What is the bandgap of Li₃AlP₂? It is around 2.75 eV. Th₃Al₂ is a metallic conductor, and has no bandgap. For CeAl₂Ga₂, the bandgap is zero. For Mn₂AlB₂, the bandgap is zero. TaAl has a bandgap of 0 eV. It is a metal. The bandgap of Y₄AlSiNO₈ is about 4.56 eV.